Experimental results

formula	Debye temperature (experimental) [K]
Tb (P63/mmc, elastic, 295 K)	176.6
LaNiO3 (R-3c, rhombohedral perovskite, calorimetric)	373
NbTiZr (Im-3m, calorimetric)	209
Mo0.75Re0.25 (Im-3m, calorimetric)	405
LaPd2Sb2 (P4/nmm, calorimetric)	210
Ni3GeTe2 (P63/mmc, calorimetric)	243
Re0.8Mo0.2 (P63/mmc, calorimetric)	363.7
CoSi (P213, elastic)	625
Ca0.25Sr0.75Pd3P (I41md, non-centrosymmetric tetragonal antiperovskite, calorimetric)	242
PdPb2 (I4/mcm, calorimetric)	147
LaOFeP (P4/nmm, ceramic, tetragonal ZrCuSiAs type, calorimetric)	340
HfNbTa (Im-3m, calorimetric)	189
YbBi2 (Cmcm, calorimetric)	148
Sr2CuO3 (Immm, calorimetric)	424
YV6Sn6 (P6/mmm, calorimetric)	400
Yb2O3 (Ia-3, polycrystal, elastic)	385
ZrV2 (Fd-3m, from the room-temperature elastic constants, on a polycrystal)	230
SrCr2As2 (I4/mmm, calorimetric)	256
Nb0.7Ta0.3 (Im-3m, calorimetric)	263
BaSnO3 (Pm-3m, polycrystal, 95% dense, elastic)	522
Mo5Si3 (I4/mcm, tetragonal W5Si3 type, calorimetric)	619
Au2Pb (Pbcn, from the low-temperature heat capacity, on a single crystal)	140
Ag (Fm-3m)	227.3
Mo3Ir (Pm-3n, calorimetric)	452